Elemental manganese is a metal (E_g = 0 eV).

The band gap of NiMn is 0 eV, as it is metallic.

What is the band gap of MnO2 (β)? It is 0.26 eV.

For Mn(SbO2)2, the band gap is around 2.65 eV.

The valence and conduction bands of manganese metavanadate are separated by approximately 1.31 eV.

AuMn has a band gap of 0 eV. It is a metal.